| Material | Eg (eV) |
|---|---|
| TbV2BiO8 | 2.62 |
| Mo0.5Tc0.5 | 0 |
| Be22Tc | 0 |
| Tc | 0 |